Some typical values of the band gap are 0.48 eV for AgPbBiSe3, 0 eV for Bi3Fe, 0 eV for Bi2Rb, 3.5 eV for LiTa3(Bi2O7)2, 0 eV for MnBi and 1.32 eV for BiSeI.